Experimental results

Measurements on Ni1.8Rh0.2P (P-62m) yield a unit cell of a = 5.93 Å, c = 3.41 Å.
By experiment, one obtains for PrCrO4 (I41/amd) a unit cell of a = 7.344 Å, c = 6.428 Å, 14.45 Å³ per atom.
By experiment, one obtains for CaPH5O6 (Cc, 350 K) a unit cell of 9.51 Å³ per atom.
By experiment, one obtains for SrB4H20N2 (Pbca, 298 K) a unit cell of a = 8.474 Å, b = 13.563 Å, c = 8.574 Å, 9.12 Å³ per atom.
By experiment, one obtains for KTa0.75Nb0.25O3 (Pm-3m) a unit cell of a = 3.99 Å.
By experiment, one obtains for TaCoSn (F-43m) a unit cell of a = 5.94 Å.
By experiment, one obtains for SrCaGe (Pnma) a unit cell of a = 8.124 Å, b = 4.949 Å, c = 9.184 Å, 30.77 Å³ per atom.
By experiment, one obtains for Cs5Bi4 (C2/m, 293 K) a unit cell of a = 12.887 Å, b = 6.323 Å.